Table 2. Forbidden gap of some solids
Material	E_g (eV)
Rb2HC3N3O3	4.96
Al5C3N	2.2